Band-gap energy
- K₂PdC₂: 2.55 eV
- CdCNi₃: 0 eV
- Nb₂AlC: 0 eV
- Y₂I₂C₂: 0 eV